Sr2GeGa2S6O (E_g = 3.15 eV) is a wide-gap material. Another example is Ag3AsO4, with a bandgap of approximately 1.55 eV. LaTa3O9 exhibits a bandgap of 3.87 eV. The valence and conduction bands of SnPbO3 are separated by approximately 2.8 eV. Another example is TbO2, with a bandgap of 2.0 eV. Consider Sr2CaMoO6, which has a bandgap of approximately 2.7 eV. RbIO3 (E_g = 4.0 eV) is a wide-gap material. Consider Tm(IO3)3, which has a bandgap of around 4.1 eV. Sr3GeOS4 (E_g = 4.1 eV) is a wide-gap material. Ca2InSbO6 is a wide-gap material. Its bandgap is about 4.5 eV.